PrOs4Sb12
Gap: 0 eV

PrZnAsO
Gap: 1.9 eV

Pr4Se3O4
Gap: 1.87 eV

Pr2TeO2
Gap: 2.6 eV